Some typical values of the band gap are 4.14 eV for Sr₂ZnTeO₆, 1.8 eV for SrNbO₂N, 6.1 eV for SrY₂O₄, 0 eV for SrAuSi₃, 0 eV for SrPd₂Sb₂ and 2.0 eV for Sr₂GeSe₄.